Table 2. Band gap of some solids
Material	E_g (eV)
Ba3Zn6(TeO6)(Si2O7)2	4.4
Ba0.928Ca0.072Si2	1.17
KYbSiS4	2.34
UAl2Si2	0
beryllium orthosilicate (Be2SiO4)	8.5
Si2Sb2Te5	0.62